With a bandgap of about 6.0 eV, KClO₄ is an insulator. Zr₄Rh₂O is a metal (E_g = 0 eV). How wide is the bandgap in DyMn₂O₅? It's around 1.78 eV. Np has a bandgap of 0 eV. It is a metal. Al₈Fe₄Np has a bandgap of 0 eV. It is a metal. The bandgap of NpNiSi₂ is 0 eV, as it is metallic.